AgCdAsS3
Band gap: 2.2 eV

K2Cu2GeS4
Band gap: 2.3 eV

CdEr2S4
Band gap: 1.8 eV

ZnSc2S4
Band gap: 2.1 eV